What is the band gap of SrBi2Ta2O9? It is 4.0 eV. Take the band gap of Bi2Te1.584S1.416 to be approximately 0.2 eV.